It takes approximately 3.51 eV to lift an electron across the bandgap of caesium nickel chloride. For SrNi5As3, the bandgap is zero. For Ni2Mo3O8, the bandgap is approximately 1.7 eV. NdNiO3 has a bandgap of around 0.2 eV. UAl3Ni2 has no bandgap: it is a metal. What is the bandgap of UNi2Ge2? It has none, as it is a metal. ThNi5 is metallic, so its bandgap is 0 eV. YNi5 has a bandgap of 0 eV. It is a metal. Nickel(II) chloride is a wide-gap material. Its bandgap is 4.7 eV. NiMn has a bandgap of 0 eV. It is a metal.